Cs2SnAs2Se9 is known to have a band gap of around 1.45 eV.

Eg(CsSnBr2Cl) = 2.1 eV.

How wide is the band gap in SnS0.34Se1.66? It's about 1.41 eV.

Eg(Cu2ZnSn0.8Si0.2Se4) = 1.3 eV.

Going from Si0.096Ge0.882Sn0.022 to CdSnP2, the band gap rises from 0.74 eV to 1.17 eV.

La3SnGa5O14 has a band gap of 4.6 eV.

Eg(SnS2) = 2.2 eV.

BaHgSnSe4 exhibits a band gap of around 1.98 eV.

Take the band gap of BaSnO3 to be 3.1 eV.